CsGeB3O7
Forbidden gap: 5.76 eV

Pb2NbO2(SeO3)2Cl
Forbidden gap: 3.67 eV

Li2CuMo2O8
Forbidden gap: 1.54 eV

BaTi2O5
Forbidden gap: 3.4 eV

PbSbO2Br
Forbidden gap: 2.67 eV

TeO2
Forbidden gap: 3.8 eV